Ba2SnS3F2 ($E_g$ = 3.21 eV) is a wide-gap material.

BaFMgBi is characterized by a gap of approximately 0.9 eV.

Zn(OH)F and BaBrF have gaps of 3.6 and 8.3 eV, respectively.